Band gap
- LiIn(IO3)4: 4.27 eV
- BaSn(PO4)2: 3.65 eV